KCu4S2Te is a metal, with no band gap.

Cd0.2945Hg0.7055Te is a narrow-gap material. Its band gap is about 0.22 eV.

Ge30P16Te8 and HfS1.81Te0.19 have band gaps of 0.62 and 0.88 eV, respectively.

CuTe2 is a metallic conductor, and has no band gap.

For SmTe, the band gap is approximately 0.63 eV.